The energy gap of Na6ZnSe4 (3.0 eV) is narrower than that of ZnBaOS (3.9 eV). Ba1.25Sr0.75ZnWO6 is a wide-gap material whose energy gap is around 3.34 eV. The valence and conduction bands of Zn4In2S7 are separated by 2.79 eV. Another example is Cu2ZnSiTe4, with an energy gap of about 1.47 eV. Zinc(II) fluoride's energy gap is 7.0 eV. For Cd0.9482Zn0.0518Te, the energy gap is approximately 1.54 eV. The energy gap of LaZnAsO is around 1.5 eV. How wide is the energy gap in Na2ZnSnS4? It's about 3.1 eV. For trizinc diphosphide, E_g = 1.5 eV.